Bi0.5Na0.5TiO3 has a band gap of about 3.3 eV.

For NaSnP, the band gap is approximately 0.95 eV.